The bandgap of K2Cr3As3 is 0 eV, as it is metallic. CrSi2 exhibits a bandgap of 0.35 eV. IrCr3 is a metal, with no bandgap. Cr2S3 exhibits a bandgap of about 0.9 eV. CrCl3 is characterized by a bandgap of approximately 3.0 eV. Consider CrAg(PS3)2, which has a bandgap of 1.32 eV. TbCrO3 has a bandgap of 3.27 eV. Co is metallic, so its bandgap is 0 eV. YCoC is metallic, so its bandgap is 0 eV. Li2CoSnS4 is characterized by a bandgap of 2.42 eV.